Table 6. Band gap of some solids
Material	$E_g$ (eV)
SnCl2	3.9
Sn3Sb2	0
BaSn3	0
Cu2BaSnSe4	1.72
SnS1.6Se0.4	1.9
K3AgSn3Se8	1.8